Measured properties

formula	formation enthalpy (measured) [kJ/mol]
KNH2 (P21/m, powder, 298.15 K)	-128.9
Cs2O (R-3m, 298 K)	-345.9
ZrS2 (P-3m1, powder)	-573
CdTe (F-43m)	-100
U3Si2 (P4/mbm)	-166
Ta5Si3 (I4/mcm, powder)	-439
Li3AsO4 (Pmn21, 298 K)	-1702
RbBF4 (Pnma, 298.15 K)	-1880
HoPO4 (I41/amd, powder, 298.15 K)	-1972
Cu3AsS4 (Pmn21, powder, 298 K)	-172.2
TiAl1.2Zn1.8 (Pm-3m, 300 K)	-128
NaYF4 (P-6, 298 K)	-2311